Gd2InSbO7 is a semiconductor whose band gap is 2.9 eV.

Ag3Sb is metallic, so its band gap is 0 eV.

Ga0.832In0.168As0.134Sb0.866 (Eg = 0.56 eV) is a semiconductor.

Sb4Cl2O5 is a wide-gap material. Its band gap is around 3.4 eV.

SbI3 is a semiconductor with a band gap of 2.3 eV.

Sb4Br2O5 exhibits a band gap of 3.4 eV.

MnCuSb is metallic, so its band gap is 0 eV.

Consider TaFeSb, which has a band gap of 0.53 eV.

Bi0.3Sb1.7Te3 has a band gap of about 0.2 eV.

The valence and conduction bands of Al0.8Ga0.2Sb are separated by about 1.49 eV.